{"formula": "GdIr2Si2 (I4/mmm, tetragonal ThCr2Si2 type)", "source": "experimental", "magnetic order": "antiferromagnetic"}
{"formula": "Sr(FeSb3)4 (Im-3, nearly ferromagnetic)", "source": "experimental", "magnetic order": "none"}